It takes about 1.8 eV to lift an electron across the gap of Sr2Ti0.6Mn0.4O4.

Consider Li2Ti6O13, which has a gap of 3.52 eV.